Experimental results

Measurements on Re (P63/mmc, powder) yield a unit cell of a = 2.76 Å, c = 4.46 Å.

Measurements on Pb0.77Sr0.23Se (Fm-3m, rock salt) yield a unit cell of a = 6.16 Å.

Measurements on YCuSeO (P4/nmm) yield a unit cell of a = 3.88 Å, c = 8.74 Å.

Measurements on Ir0.993Pt0.009Os0.006Sb0.993S0.993 (P213) yield a unit cell of a = 6.03 Å.

By experiment, one obtains for EuTm2O4 (Pnma, powder) a unit cell of b = 3.38 Å.

By experiment, one obtains for NaH4C3N3O4 (P-1, 296 K) a unit cell of 10.0 Å³ per atom.

By experiment, one obtains for CaFe2As1.9P0.1 (I4/mmm) a unit cell of a = 3.9 Å, c = 11.68 Å.

Measurements on K2Mn3V2CO11 (P63/m, 293 K) yield a unit cell of a = 5.2 Å, c = 22.41 Å, 13.8 Å³ per atom.

Measurements on YbHBr (P4/nmm, powder) yield a unit cell of c = 7.57 Å.

Measurements on Y3Co (Pnma, powder, cementite Fe3C-type orthorhombic, Pnma setting) yield a unit cell of a = 7.04 Å, b = 9.43 Å, c = 6.34 Å.

By experiment, one obtains for Y3Al2 (P42/mnm) a unit cell of a = 8.24 Å, c = 7.65 Å.

Measurements on C20H8CoN6S8 (P-1, 253 K) yield a unit cell of 14.1 Å³ per atom.

By experiment, one obtains for TlErP2Se6 (P21, powder, 293 K) a unit cell of c = 10.19 Å.

Measurements on SiHO0.14 (P-3m1) yield a unit cell of a = 3.84 Å.

Measurements on C8H8Br2N2OSTe (P-1, 173 K) yield a unit cell of 13.2 Å³ per atom.

By experiment, one obtains for KCa4B3O9 (Ama2, 295 K) a unit cell of a = 10.63 Å, b = 11.52 Å, c = 6.52 Å, 11.7 Å³ per atom.

Measurements on Co21.44Sn1.56B6 (Fm-3m) yield a unit cell of a = 10.56 Å.

Measurements on Cu2PbO2 (C2/c) yield a unit cell of 15.1 Å³ per atom.

Measurements on Mg3MnNi2 (Fd-3m, powder) yield a unit cell of a = 11.48 Å.

Measurements on Ba0.7Sr0.3MoO4 (I41/a) yield a unit cell of a = 5.51 Å.

Measurements on Gd5Si1.72Ge2.28 (P21/c, monoclinic Gd5Si2Ge2 type, P112_1/a setting) yield a unit cell of a = 7.58 Å, b = 14.8 Å, c = 7.78 Å.

Measurements on CeB5IO11 (P21/c, 100 K) yield a unit cell of 14.9 Å³ per atom.

By experiment, one obtains for IrGa2.68Zn0.32 (P42/mnm) a unit cell of a = 6.52 Å, c = 6.55 Å.

Measurements on Li6Zr2O7 (C2/c) yield a unit cell of a = 10.45 Å.

Measurements on C17H10FN3O2 (P-1, 293 K) yield a unit cell of a = 5.8 Å, b = 7.57 Å, c = 15.75 Å.

Measurements on SnCSNF (Pnma, 100 K) yield a unit cell of a = 7.59 Å, b = 4.3 Å, c = 11.95 Å.

By experiment, one obtains for Sr1.31Pb0.69GeSe4 (Ama2) a unit cell of a = 10.31 Å, b = 10.39 Å, c = 7.42 Å.

By experiment, one obtains for Ba3Bi2P4O16 (C2/c) a unit cell of 14.6 Å³ per atom.

By experiment, one obtains for Ba0.9Sr0.1MoO4 (I41/a) a unit cell of a = 5.55 Å.

By experiment, one obtains for NbB (Cmcm) a unit cell of a = 3.3 Å, b = 8.72 Å, c = 3.17 Å, 11.4 Å³ per atom.

Measurements on In0.596Sn0.352Pd3.052 (I4/mmm) yield a unit cell of a = 4.11 Å, c = 7.46 Å.

By experiment, one obtains for CsCuS4 (P212121) a unit cell of a = 5.25 Å, b = 8.71 Å, c = 13.45 Å, 25.6 Å³ per atom.